The gap is 0 eV for PuPt3, 0 eV for SrPtAs, 0 eV for UPt, 0 eV for CePtIn, 0 eV for Pt0.5Ni0.5, 0 eV for Pt5Th, 1.88 eV for Cs2PtBr6, 0.16 eV for YPtSb, 0 eV for Mo3Pt and 0 eV for CePt2Sn2.